How wide is the band gap in ZnMn2O4? It's 1.7 eV. MnBi has no band gap: it is a metal. MnSb2S4 is a semiconductor. Its band gap is about 1.0 eV. Mn2Au is a metal ($E_g$ = 0 eV). MnO2 (β) is characterized by a band gap of around 0.26 eV. What is the band gap of Mn5Si3? It has none, as it is a metal. It takes 2.6 eV to lift an electron across the band gap of MnZn(GeN2)2. For Hg0.85Mn0.15Se, the band gap is 0.41 eV. MnAl3 is a metallic conductor, and has no band gap. BiMn2O5's band gap is approximately 1.2 eV.